UAsS is a metal (Eg = 0 eV).

Antimony sulfide has a 1.7 eV band gap.

The band gap of RuAsS (1.2 eV) is narrower than that of Tl₂Ge₂S₅ (2.6 eV).

GaS0.37Se0.63 (Eg = 2.24 eV) is a semiconductor.

Cu₆PS₅Br's band gap is 2.2 eV.

What is the band gap of Tl₂Sn(AsS₃)₂? It is 1.68 eV.

Sr₂Sb₂S₃O₂ has a 2.44 eV band gap.

Another example is Cu0.68Ga0.64Ge0.35S2, with a band gap of 2.3 eV.

Take the band gap of RbBiGeS₄ to be 2.23 eV.